| Material | Gap (eV) |
|---|---|
| PtSbS | 0 |
| Cs3Sb1.7Bi0.3Cl9 | 2.85 |
| Ba₂Sb₂O₂S₃ | 2.78 |
| Pb₃Sb₈S₁₅ | 1.6 |
| RbSb | 0.88 |
| BiSnSbO₆ | 2.83 |